Measured properties

WTe2 (Pmn21, powder, Td orthorhombic, 300 K) by measurement -> unit cell a = 6.28 Å, c = 14.07 Å
NaAlSi2O6 (C2/c) by measurement -> unit cell 10.1 Å³ per atom
C3H6P3O2N3Cl4 (Cmc21, 293 K) by measurement -> unit cell a = 10.67 Å, b = 13.49 Å, c = 8.86 Å, 15.2 Å³ per atom
C6H5ON2Cl (P21/c, 293 K) by measurement -> unit cell 11.3 Å³ per atom
H5C4SN2Cl (Cmcm, 295 K) by measurement -> unit cell a = 8.02 Å, b = 12.91 Å, c = 6.54 Å, 13.0 Å³ per atom
NaCaAlF6 (P321) by measurement -> unit cell a = 8.93 Å, c = 5.06 Å, 13.0 Å³ per atom
Na2C2O4 (P21/c) by measurement -> unit cell c = 10.43 Å
TbAgGe (P-62m) by measurement -> unit cell a = 7.12 Å, c = 4.12 Å, 20.1 Å³ per atom
InCu(PSe3)2 (P-31c) by measurement -> unit cell a = 6.4 Å, c = 13.36 Å
Cs2V2P2O11 (P21/c, 293 K) by measurement -> unit cell 15.8 Å³ per atom
CdH8C4N8Cl2 (P21/c, 298 K) by measurement -> unit cell 11.8 Å³ per atom
CsTmSiS4 (P212121) by measurement -> unit cell a = 6.3 Å, b = 6.65 Å, c = 17.63 Å, 26.4 Å³ per atom